Tl4SiS4 exhibits a band gap of 2.2 eV. SnSe0.87S0.1I0.03 exhibits a band gap of around 0.93 eV. With a band gap of 1.38 eV, RuS1.96 is a semiconductor. What is the band gap of HfRuP? It has none, as it is a metal. With a band gap of 0.1 eV, CeRu4As12 is a narrow-gap material. Ru has a band gap of 0 eV. It is a metal. NbRuSi has no band gap: it is a metal. For RuW, the band gap is zero. Cr3Ru is a metallic conductor, and has no band gap. With a band gap of 0.8 eV, RuAs2 is a semiconductor.